$E_g$(SrLa2Ti3O10) = 3.14 eV.

The conduction band of InOOH lies 3.7 eV above its valence band.

PbVO3Cl has a wider energy gap (2.25 eV) than Pb2Pd(SeO3)2Cl2 (1.96 eV).